Laboratory data

In the laboratory, HoPdBi (F-43m, fitted above 50 K, from the magnetic susceptibility, on a single crystal) shows an effective paramagnetic moment of 10 μB. According to lab measurements, CsYbSe2 (P63/mmc, in the basal plane, fitted from 250 to 300 K, from a Curie–Weiss fit, on a single crystal) has an effective paramagnetic moment of 4.3 μB. In the laboratory, YbNi4P2 (P42/mnm, fitted from 50 to 400 K, from the magnetic susceptibility, on a polycrystal) shows an effective paramagnetic moment of 4.5 μB. According to lab measurements, CeCoGe3 (I4mm, by a Curie–Weiss fit to susceptibility, on a polycrystal) has an effective paramagnetic moment of 2.5 μB.